Laboratory data

CdS (P63mc) | measured | elastic constant C12 52.12 GPa
C (Fd-3m, doped, diamond) | measured | elastic constant C12 125 GPa
ZnS (F-43m, 300 K) | measured | elastic constant C12 65.3 GPa
Cu0.9977Au0.0023 (Fm-3m) | measured | elastic constant C12 123.3 GPa
BaF2 (Fm-3m, 300 K) | measured | elastic constant C12 41.12 GPa